BaHf0.365Zr0.635S3 (Eg = 1.89 eV) is a semiconductor. ZnGa₆Pb₅S₁₅ possesses a gap of 2.32 eV. The gap of Sn2SbS1.5Se0.5I3 is 1.55 eV. Take the gap of Cu₄SnS₄ to be about 0.92 eV. Cu₂MgSnS₄ is a semiconductor with a gap of 1.6 eV. Take the gap of Ir₆In₃₂S₂₁ to be 1.48 eV.